Laboratory data

Researchers measured Co2Te3O8 (C2/c, powder) and found that its highest zone-centre phonon is 756 cm⁻¹.

When As4S3 (Pnma) is measured, the highest zone-centre phonon is 368 cm⁻¹.

Researchers measured Si0.67Ge0.33 (Fd-3m) and found that its highest zone-centre phonon is 499 cm⁻¹.

When RbIO4 (I41/a, powder, 293 K) is measured, the highest zone-centre phonon is 853.3 cm⁻¹.

When MnO (R-3m, 4.3 K) is measured, the highest zone-centre phonon is 293.6 cm⁻¹.

When Mg2SiO4 (Pnma) is measured, the highest zone-centre phonon is 987 cm⁻¹.

Researchers measured Si (P63/mmc, 4-layer polytype, powder) and found that its highest zone-centre phonon is 516 cm⁻¹.

Researchers measured MgV2O5 (Cmcm) and found that its highest zone-centre phonon is 1002 cm⁻¹.

Researchers measured Mg0.994Cr2.001Al0.003O4 (Fd-3m) and found that its highest zone-centre phonon is 684 cm⁻¹.

When InAs (F-43m, zinc blende, 300 K) is measured, the highest zone-centre phonon is 218.7 cm⁻¹.

Researchers measured GaSe (R3m, 3-layer polytype, nanostructure) and found that its highest zone-centre phonon is 307.8 cm⁻¹.

Researchers measured MnOOH (P21/c, powder, gamma-MnOOH) and found that its highest zone-centre phonon is 2650 cm⁻¹.

Researchers measured BiSI (Pnma, film) and found that its highest zone-centre phonon is 284 cm⁻¹.

Researchers measured CsAuSe3 (C2/c, powder) and found that its highest zone-centre phonon is 243 cm⁻¹.

When Cs3TaO8 (I-42m, powder) is measured, the highest zone-centre phonon is 830 cm⁻¹.

When Cd3As2 (I41/acd, alpha, tetragonal) is measured, the highest zone-centre phonon is 220 cm⁻¹.

Researchers measured AgAlO2 (R-3m, 3-layer polytype, powder) and found that its highest zone-centre phonon is 711 cm⁻¹.

When Mg2SiO4 (Fd-3m, powder, spinel) is measured, the highest zone-centre phonon is 837 cm⁻¹.

When Rb2SnCl6 (Fm-3m, 295 K) is measured, the highest zone-centre phonon is 318.2 cm⁻¹.

When Mg2As1.8P0.2O7 (C2/m) is measured, the highest zone-centre phonon is 1190 cm⁻¹.

Researchers measured CdGeAs2 (I-42d) and found that its highest zone-centre phonon is 273.7 cm⁻¹.

Researchers measured Mg2SiO4 (Fd-3m) and found that its highest zone-centre phonon is 834 cm⁻¹.

When AlB2 (P6/mmm, hexagonal AlB2-type) is measured, the highest zone-centre phonon is 980 cm⁻¹.

When C6H4N2O4 (P21/c, powder) is measured, the highest zone-centre phonon is 3099 cm⁻¹.